Measurements on Mg3Sc0.04Sb1.97Te0.03 (P-3m1, Hall, 300 K) yield an electron mobility of 76 cm²/(V s).